Ba2Hf0.96Zr1.04S6 possesses a band gap of 1.92 eV. What is the band gap of HfMo2? It has none, as it is a metal. For HfGeTe4, E_g = 0.6 eV. BaHf0.54Zr0.46S3 and NdHfO2N have band gaps of 1.94 and 3.4 eV, respectively. The accepted value for the band gap of RbHfCuSe3 is around 1.2 eV.